Take the forbidden gap of Mg₃Al₂Si₃O₁₂ to be 8.7 eV. PrV₂Al₂₀ is a metal (E_g = 0 eV). VNi₂Al is a metal, with no forbidden gap. Take the forbidden gap of Al₂Se₃ to be 3.1 eV. CuAlSe₂ has a forbidden gap of about 2.67 eV. AlF₃ has a forbidden gap of about 11.0 eV. BaCo₂Al₉ has no forbidden gap: it is a metal. The accepted value for the forbidden gap of CuAlCl₄ is around 4.39 eV. ZrAl₃ is a metal (E_g = 0 eV). What is the forbidden gap of V₅Al₈? It has none, as it is a metal.